Cs₂MgGe₃Se₈ possesses a band gap of 2.04 eV. CsTl0.9Cl3 is a semiconductor whose band gap is about 2.5 eV. Going from Cs2SnI5.28Br0.72 to Cs₂TiBr₆, the band gap rises from 1.29 eV to 1.8 eV. The conduction band of Cs2NaY0.997Ce0.003Br6 lies 6.16 eV above its valence band. Going from Cr₂S₃ to LaCrO₃, the band gap rises from 0.9 eV to 3.21 eV. Cr is a metallic conductor, and has no band gap. CrSb is a metal (Eg = 0 eV). For CrCl₃, the band gap is about 3.0 eV.